Experimental results

Sb2O3 (Pccn, powder, 300 K): Approximate pressure above which orthorhombic Pccn Sb2O3 (valentinite) transforms, on compression at room temperature, to a monoclinic phase assigned to P21/c; it reverts to Pccn on release of the pressure | experimental | value 15 GPa
CaSe (Fm-3m): Pressure at which rock-salt (B1) CaSe undergoes its structural phase transition on compression (approximate) | experimental | value 38 GPa
ZnTe (P3121, powder, cinnabar to Cmcm): cinnabar (ZnTe-II) to Cmcm (ZnTe-III), onset on compression | experimental | value 12.1 GPa
Dy (P63/mmc): Approximate pressure at which hcp Dy changes to the Sm-type (R-3m) structure on compression; hcp is the stable form below it | experimental | value 8 GPa
LaVO4 (I41/amd, nanostructure): Approximate pressure at which zircon-type LaVO4 nanorods transform irreversibly to the monazite phase on compression (all-round pressure, not uniaxial stress; positive is compressive) | experimental | value 5 GPa
P (Cmce, orthorhombic black phosphorus): semiconductor to semimetal transition (gap closing), approximate | experimental | value 1.5 GPa
K (Im-3m): Pressure at which potassium transforms from bcc (cI2) to fcc (cF4) on compression; fcc is the stable phase above it | experimental | value 11.6 GPa
NaCl (Fm-3m, powder, B1 (rock salt) to B2 (CsCl type), 300 K): B1 to B2 transition on compression, seen as a drop in thermal conductivity | experimental | value 30 GPa
As (Cmce): Pressure at which arsenic that started as Cmce black arsenic reaches the simple cubic Pm-3m structure on room-temperature compression, by way of the intermediate R-3m grey phase (R-3m to Pm-3m step, seen as the loss of the Raman modes) | experimental | value 25.9 GPa
GeTe (R3m, 300 K): Pressure of the rhombohedral-to-cubic transition of GeTe on compression at 300 K in neon, taken as the pressure above which the softening E and A1 Raman modes disappear (possible mixed-phase region from 3 to 6 GPa) | experimental | value 4 GPa
InAs (P63mc, nanostructure): Hydrostatic pressure (±0.7 GPa) at which wurtzite InAs nanowires transform on compression to a high-pressure phase, tentatively assigned as rocksalt | experimental | value 11.6 GPa
Mo5Si3 (I4/mcm, powder, 295 K): Pressure up to which Mo5Si3 keeps its body-centred tetragonal I4/mcm structure on compression at room temperature, with a and c both shrinking; the highest pressure reached, so a lower bound on any phase transition | experimental | value 41.1 GPa
BaS (Fm-3m): Pressure at which rocksalt (B1) BaS transforms to the CsCl-type (B2) phase on compression | experimental | value 6.5 GPa
FeSe2 (Pnnm): Zero-pressure bulk modulus K0 from a second-order Birch-Murnaghan fit (K0' = 4) to the room-temperature volume under compression up to 46 GPa | experimental | value 121.6 GPa
Fe4Nb2O9 (P-3c1, powder, trigonal to monoclinic, 300 K): P-3c1 to C2/c | experimental | value 9.3 GPa
GaSb (F-43m): Third-order elastic constant C123 of GaSb: change of the stiffness C12 per unit Lagrangian strain along the third cube axis (tensile positive; negative means tension softens it). It is one of the cubic terms of the strain energy under a [110] uniaxial stress, not the whole [110] response. Uncertainty 29 GPa | experimental | value -44 GPa
Fe2O3 (R-3c, powder, 1200 K): Pressure above which Cmcm (CaIrO3-type) Fe2O3 is the stable phase at 1200 K; it forms from the intermediate Rh2O3(II)-type or perovskite high-pressure phase, not directly from R-3c hematite | experimental | value 59 GPa
Si (I41/amd, powder): Pressure at which diamond-structure Si starts to transform to beta-tin Si on quasi-hydrostatic compression at room temperature (complete at 12.5 GPa). Diamond is the stable form at lower pressure; this onset is an upper bound on the pressure at which the two phases have equal Gibbs energy | experimental | value 11.3 GPa
Ti2AlN (P63/mmc, powder): Pressure per unit fractional loss of cell volume (bulk modulus, -V dP/dV, +/-3 GPa) under hydrostatic, not biaxial, compression up to about 50 GPa; positive means the cell shrinks, c shrinks more than a, and no phase change occurs | experimental | value 169 GPa
ZrO2 (P21/c): Shear constant C' = (c11 - c12)/2 of ZrO2 once it is in the cubic fluorite structure instead of monoclinic P21/c (the cubic phase's own value, not a difference). Measured on yttria-stabilized cubic single crystals and extrapolated to zero yttria | experimental | value 167 GPa
NaF (Fm-3m, powder, 295 K): Approximate pressure at which NaF transforms from the rock-salt (B1) to the CsCl-type (B2) structure at room temperature | experimental | value 28 GPa
NiO (Fm-3m, powder, distorted rock salt, low-pressure to high-pressure isostructural phase, 300 K): first-order isostructural transition with about 2.7% volume drop | experimental | value 225 GPa
CaKFe4As4 (P4/mmm, tetragonal 1144 type): tetragonal to half-collapsed tetragonal transition | experimental | value 4 GPa
TiB2 (P6/mmm, polycrystal, 295 K): Shrinkage of the cell volume under pressure up to 65.9 GPa at room temperature, given as the zero-pressure isothermal bulk modulus -V dP/dV of a third-order finite-strain fit with K' = 3.86 (positive: volume falls on compression; uncertainty 4.2 GPa) | experimental | value 232.9 GPa